Table 9. Band gap of some solids
Material	$E_g$ (eV)
niobium(V) chloride	2.7
barium metaniobate (BaNb2O6)	3.77
Nb2SC	0
Co2Nb	0
LiNb0.11Ta0.89O3	4.01
Cu3NbS3.2Se0.8	2.43